The band gap in GeS0.63Se0.37 amounts to around 1.42 eV.

SrNi₂Ge₂ is a metal ($E_g$ = 0 eV).

HgEuGeSe₄ ($E_g$ = 1.97 eV) is a semiconductor.

LaPt₂Ge₂ is metallic, so its band gap is 0 eV.

Cs₂ZnGe₃Se₈ possesses a band gap of 2.31 eV.

TaIrGe is a semiconductor whose band gap is 1.64 eV.

BeGeN₂'s band gap is approximately 4.9 eV.

GeZr₃ has no band gap: it is a metal.

For GePdYb, the band gap is zero.

The band gap in Li0.8Zn0.2Ge1.8Ga0.2N3 amounts to about 3.54 eV.